The band-gap energy is 3.74 eV for lithium hexathiohypodiphosphate (Li4P2S6) and 0.28 eV for As0.7P0.3.